The valence and conduction bands of CdSe0.4Te0.6 are separated by 1.4 eV. Hg0.85Mn0.15Se's bandgap is 0.41 eV.